Laboratory data

formula	unit cell (experimental)
Cd4P2I3 (Pbca)	a = 12.654 Å, b = 12.89 Å, c = 12.725 Å, 28.83 Å³ per atom
NaCaBeSi2O6F (P212121)	a = 7.401 Å, b = 7.412 Å, c = 9.99 Å, 11.42 Å³ per atom
SmVO4 (I41/amd)	a = 7.24 Å, c = 6.36 Å, 13.89 Å³ per atom
Ni1.5Co0.5ScSbO6 (R3, 100 K)	a = 5.178 Å, c = 14.005 Å
TaSiIr (Pnma)	a = 6.381 Å, b = 3.787 Å, c = 7.268 Å, 14.64 Å³ per atom
C12H20Cl8N2Ni3O2 (P-1)	12.25 Å³ per atom
ZnPH4C2N3O4 (Pca21, 296 K)	a = 8.547 Å, b = 8.434 Å, c = 8.967 Å, 10.77 Å³ per atom
Fe3S4 (R-3m)	a = 3.47 Å, c = 34.5 Å
K2CdAu4S4 (Ibam)	a = 6.973 Å, b = 10.568 Å, c = 14.69 Å, 24.60 Å³ per atom
LiAlO2 (P41212)	a = 5.169 Å, c = 6.268 Å
ZrRu (Pm-3m)	a = 3.25 Å, 17.16 Å³ per atom
Ba2NaOsO6 (Fm-3m, powder, 10 K)	a = 8.256 Å
Hg3S2F2 (I213)	a = 8.14 Å, 19.26 Å³ per atom
C10H5FN2 (P-1, 293 K)	a = 6.954 Å, b = 7.366 Å, c = 9.149 Å
Ca0.995Mg0.005TiO3 (Pnma)	c = 5.386 Å
Na2CuH4S2O10 (P21/c)	10.13 Å³ per atom